Band gap
- CsCdSmSe3: 2.47 eV
- CsSnCl0.3Br2.7: 1.87 eV
- CsBr: 7.3 eV
- CsNbWO6: 3.5 eV